The band gap is 2.7 eV in K2Hg3Ge2S8, against 1.92 eV in RbTaGeS5.

RhGe4 is a metal, with no band gap.

Mg2Ge0.4Si0.6 has a 0.75 eV band gap.

CaMnGe2O6 has a band gap of approximately 3.44 eV.

Bi4Ge3O12 has a 4.1 eV band gap.

For Cu2ZnGeS4 (orthorhombic), $E_g$ = 2.1 eV.

The band gap of K2Cu2GeS4 is around 2.3 eV.

For Ge0.914Sn0.086, $E_g$ = 0.59 eV.

It takes 2.1 eV to lift an electron across the band gap of Tl4GeS4.